The valence and conduction bands of GaNb4S8 are separated by approximately 0.13 eV.

CsBa2Nb3O10 possesses a bandgap of 3.25 eV.

Pentaniobium trisilicide (Nb5Si3) is a metallic conductor, and has no bandgap.

The valence and conduction bands of calcium niobium oxynitride are separated by 2.0 eV.

Niobium germanium carbide is a metal (Eg = 0 eV).

The bandgap in LiNb0.11Ta0.89O3 amounts to 4.01 eV.